Going from zirconium(IV) silicate (ZrSiO₄) to lithia, the band gap rises from 6.5 eV to 8.0 eV. Lithium hexatitanate's band gap is approximately 3.52 eV. Magnesium tantalate (MgTa₂O₆) has a wider band gap (4.28 eV) than iron(II) chromite (2.5 eV). For zinc molybdenum oxide (ZnMoO₄), the band gap is 3.22 eV. Calcium titanium trioxide (CaTiO₃) possesses a band gap of 3.5 eV. CuRhO₂ exhibits a band gap of 1.9 eV. Lithium carbonate has a wider band gap (7.5 eV) than copper cobaltite (CuCo₂O₄) (1.38 eV).